Laboratory data

## Mg3Al2Si3O12 (Ia-3d, from the bulk and shear moduli)
Lab-measured results
longitudinal speed of sound: 9.1 km/s

## Ca3Cr2(SiO4)3 (Ia-3d)
Lab-measured results
longitudinal speed of sound: 8.6 km/s

## Mg(HO)2 (P-3m1)
Lab-measured results
longitudinal speed of sound: 6.33 km/s

## MgAl2O4 (Fd-3m)
Lab-measured results
longitudinal speed of sound: 9.82 km/s

## Si3N4 (Fd-3m, ceramic, cubic spinel (gamma))
Lab-measured results
longitudinal speed of sound: 12.55 km/s

## Ag (Fm-3m, polycrystal, 295 K)
Lab-measured results
longitudinal speed of sound: 3.65 km/s

## NaCl (Fm-3m)
Lab-measured results
longitudinal speed of sound: 4.666 km/s

## AgInTe2 (I-42d, polycrystal, 295 K)
Lab-measured results
longitudinal speed of sound: 3.125 km/s